| Material | $E_g$ (eV) |
|---|---|
| Ga0.2In0.8Sb | 0.23 |
| indium(III) oxide | 2.8 |
| CuIn3Se5 | 1.21 |
| Ga0.2In1.8Se3 | 1.98 |